The valence and conduction bands of dysprosium orthovanadate are separated by 3.72 eV. RbV3Sb5 is metallic, so its forbidden gap is 0 eV. IrV2 has a forbidden gap of 0 eV. It is a metal. Vanadium (V) is metallic, so its forbidden gap is 0 eV. NaV2O5 is characterized by a forbidden gap of about 0.9 eV. For zirconium pyrovanadate (ZrV2O7), Eg = 2.05 eV.